With a bandgap of approximately 2.5 eV, Al4SiC4 is a semiconductor. Going from EuCu2SiS4 to silicon(IV) oxide, the bandgap rises from 2.36 eV to 9.0 eV. Cd4SiS6 has a 2.75 eV bandgap.